UGa5Ni is a metal (Eg = 0 eV). Consider Ga2Se0.3Te2.7, which has a band gap of about 1.15 eV. Cobalt gallate (CoGa2O4) exhibits a band gap of 3.55 eV. What is the band gap of LaGaS2O? It is 3.0 eV. Ga0.6In1.4Se3 is a semiconductor whose band gap is about 2.09 eV. It takes approximately 1.2 eV to lift an electron across the band gap of ZnGaTe2. With a band gap of approximately 2.23 eV, Sm4GaSbS9 is a semiconductor. La3Ga5.5Nb0.5O14 has a band gap of about 3.95 eV. Manganese gallium sulfide (MnGa2S4) is known to have a band gap of about 3.47 eV. How wide is the band gap in Y3GaO6? It's 5.49 eV.